The accepted value for the gap of Li2CO3 is approximately 7.5 eV. It takes 2.4 eV to lift an electron across the gap of CuTa2O6. The gap of VO2 is around 0.65 eV. NdInO3 is a wide-gap material. Its gap is about 4.13 eV. Zn4B6O13's gap is 5.8 eV. Bi2Ti4O11 is characterized by a gap of 3.24 eV.